composition & method & value [degrees C] \\
\hline
NaCl (Fm-3m): Critical (consolute) temperature of solid-state demixing of rock-salt Na1-xLixCl, at Li fraction x = 0.58, from optical study of thin sections; below it the solid solution separates into Na-rich and Li-rich phases & experiment & 271 \\
BaTiO3 (R3m): Rhombohedral-to-orthorhombic ferroelectric transition temperature on heating with 5% of Ti replaced by Sn, up from -64 C in undoped BaTiO3 & experiment & 8 \\
FeB (Pnma, nanostructure): Lower bound on the annealing temperature at which low-temperature alpha-FeB (a stacking-faulted, CrB-related form) converts to Pnma beta-FeB on heating; conversion occurs between 1050 and 1500 degrees C (a bracket from annealing, not an equilibrium transition temperature) & experiment & 1050 \\
Li2TiO3 (C2/c, powder): Li/Ti cation ordering temperature of Li2TiO3 on cooling: below it the layered, cation-ordered monoclinic (beta) phase starts to form from the cubic rock-salt (gamma, Fm-3m) phase in which Li and Ti share one site at random & experiment & 1160 \\